Measured properties

## Fe2As (P4/nmm, polycrystal): Solubility limit of Sb in tetragonal Fe2As at 850 degC, in equilibrium with the melt and hexagonal Fe1+x(Sb,As), as Sb's share of all atoms in the Fe2As phase (about 8% of the As sites); a phase-equilibrium limit, not an enthalpy
Experimental results
value: 2.6 mol %